The gap is 0 eV for Nb2GeC, 3.9 eV for C14H10, 0 eV for Hf2InC and 0 eV for Cr3C2.